The band gap of Sn4Se3S (0.94 eV) is narrower than that of SrCuSF (3.1 eV).

Take the band gap of thallium monosulfide (TlS) to be 0.9 eV.

Cu2ZnGeS4 (orthorhombic) ($E_g$ = 2.1 eV) is a semiconductor.